Researchers measured Al9Co2 (P21/c) and found that its unit cell is a = 6.213 Å.
When Hf2FeOs5B2 (P4/mbm, polycrystal) is measured, the unit cell is a = 9.442 Å, c = 3.058 Å.
Researchers measured Cd0.97Ni0.03O (Fm-3m, film) and found that its unit cell is a = 4.678 Å.
Researchers measured CuGeO3 (Pmma, orthorhombic uniform (undistorted) phase, Pbmm setting, 300 K) and found that its unit cell is a = 4.81 Å, b = 8.47 Å, c = 2.941 Å.
Researchers measured Mn(CrS2)2 (Fd-3m) and found that its unit cell is a = 10.116 Å.
Researchers measured Sr2Fe0.74Ni0.25Te0.90O6 (C2/m, 295 K) and found that its unit cell is b = 5.595 Å.
Researchers measured Ba1.75Sr0.25ZnWO6 (Fm-3m) and found that its unit cell is a = 8.101 Å.
Researchers measured NaHF2 (R-3m, powder, 298 K) and found that its unit cell is a = 3.468 Å, c = 13.76 Å.
Researchers measured FePO4 (P3121, 293 K) and found that its unit cell is a = 5.027 Å, c = 11.234 Å, 13.66 Å³ per atom.
When C8IF4 (P21/c, 123 K) is measured, the unit cell is 15.33 Å³ per atom.
Researchers measured RbNaS (P4/nmm) and found that its unit cell is a = 4.696 Å, c = 7.559 Å, 27.78 Å³ per atom.
When H7C4N3O (P21/c, 150 K) is measured, the unit cell is 8.95 Å³ per atom.
When HoIn3 (Pm-3m) is measured, the unit cell is a = 4.57 Å, 23.86 Å³ per atom.
When C4H8N6O6 (P21/c, 150 K) is measured, the unit cell is a = 8.598 Å, b = 7.585 Å.
Researchers measured GdAl20Cr2 (Fd-3m, 293 K) and found that its unit cell is a = 14.46 Å, 16.43 Å³ per atom.
Researchers measured LaSF (P4/nmm) and found that its unit cell is a = 4.044 Å, c = 7.004 Å, 19.09 Å³ per atom.